It takes 3.5 eV to lift an electron across the band gap of Gd2Ti2O7.

TiTe2 is metallic, so its band gap is 0 eV.

TiRh has a band gap of 0 eV. It is a metal.

Sr0.97La0.03TiO3 is known to have a band gap of 3.12 eV.

Another example is Hf0.3Ti0.7Se2, with a band gap of about 0.1 eV.

Ti2Rh has no band gap: it is a metal.

Ti3Co is a metal, with no band gap.

ThPt2B2C has no band gap: it is a metal.

Th3Al2 is a metal (E_g = 0 eV).

ThGa2 has no band gap: it is a metal.